The conduction band of Sr₂Nb₂O₇ lies 3.9 eV above its valence band.

With a bandgap of 3.38 eV, Ag₂MoO₄ is a wide-gap material.

Bi₂Fe₄O₉ is a semiconductor. Its bandgap is about 2.1 eV.

NiNb₂O₆ is a semiconductor with a bandgap of approximately 2.2 eV.